MgCu2 is a metal, with no band gap. Al2Mg3 is metallic, so its band gap is 0 eV. For Mg3Sb1.1Bi0.9, E_g = 0.24 eV. Mg3N2 (E_g = 2.8 eV) is a semiconductor. The band gap of Mg is 0 eV, as it is metallic. For AgMg, the band gap is zero. BaFMgBi and Cu2MgSnS4 have band gaps of 0.9 and 1.6 eV, respectively. MgTe possesses a band gap of 3.5 eV. For Mg3P2, E_g = 1.6 eV.